It takes 10.3 eV to lift an electron across the band gap of RbF.

RbVO3 is known to have a band gap of about 3.1 eV.

The accepted value for the band gap of RbSnAsS5 is 2.07 eV.

The accepted value for the band gap of Rb2TeCl6 is 2.38 eV.

Rb3AuP2Se8 has a 2.22 eV band gap.

What is the band gap of Rb2Sn4S9? It is 2.56 eV.